Table 8. Band gap of some solids
Material	Eg (eV)
Sr3Sc2Cu2Se2O5	2.9
strontium hafnate	6.1
titanium oxybromide (TiOBr)	1.65
GAG	5.87
V5O9	0.2
BiCuTeO	0.4